Cu2Ga2.4ZnS5.6 ($E_g$ = 2.3 eV) is a semiconductor. CuRhO2 is a semiconductor whose band gap is 1.9 eV. Consider Cu2HgSnSe4, which has a band gap of about 0.17 eV. For CuSbS2, the band gap is about 1.5 eV.